Table 8. Bandgap of some solids
Material	$E_g$ (eV)
HfMo2	0
Hf3SeS5	1.73